Bandgap
- K6Sb12O18(SbS3)2: 2.25 eV
- La2NiO4: 4.0 eV
- FeNbO4: 2.05 eV
- ZnCaOS: 3.7 eV
- RbNdTa2O7: 4.54 eV
- CaO: 7.0 eV
- ThO2: 5.75 eV
- K3Ta3Si2O13: 4.1 eV
- Ba2ZnCu2(SeO)2: 2.22 eV
- La2Sn2O7: 4.5 eV